Consider Bi2BrIO2, which has a gap of 1.86 eV.

Ba3Sc1.5In0.5O5Cu2S2 exhibits a gap of 2.8 eV.

Consider Cd3Se3O10, which has a gap of approximately 4.39 eV.

RbLaTa2O7 is a wide-gap material. Its gap is approximately 3.88 eV.

The gap in CaTa4O11 amounts to around 4.4 eV.

How wide is the gap in PbTa2V2O11? It's 2.24 eV.

The gap in BaFe2(PO4)2 amounts to 1.5 eV.

The gap of LiNbO3 is 4.0 eV.

ScV0.2P0.8O4 has a gap of about 4.18 eV.

BiOI is a semiconductor. Its gap is approximately 1.79 eV.